| Crystal | Band gap (eV) |
|---|---|
| SrLaCuS₃ | 1.86 |
| LaFe0.5Mo0.5O3 | 2.03 |